Tungsten monoboride (WB) is a metal (Eg = 0 eV).

The bandgap of NaBi(WO4)2 is 3.47 eV.

Sodium tetratungstate (Na2W4O13) has a bandgap of 3.1 eV.

Tricalcium tungstate (Eg = 3.6 eV) is a wide-gap material.

Another example is Sr2CaWO6, with a bandgap of approximately 3.6 eV.

The bandgap of zirconium tungstate is approximately 4.0 eV.